HgIn2Te4 and AgHgPS4 have band gaps of 0.86 and 2.63 eV, respectively.